The bandgap of Zr2SeC is 0 eV, as it is metallic. The bandgap of Zr5Sb3 is 0 eV, as it is metallic.